Os3Th7 has no bandgap: it is a metal.

The bandgap of KOs2O6 is 0 eV, as it is metallic.

It takes approximately 1.8 eV to lift an electron across the bandgap of Ag2GeO3.

HfO2 and GdAl3(BO3)4 have bandgaps of 5.8 and 7.08 eV, respectively.

InGaZnO4 exhibits a bandgap of 3.5 eV.

The bandgap in LaGaO3 amounts to 4.4 eV.

GaTaO4 has a bandgap of 4.61 eV.

Lu2SO2 is a wide-gap material. Its bandgap is about 4.48 eV.

Sr0.95Ti0.995Cu0.005O3's bandgap is 3.3 eV.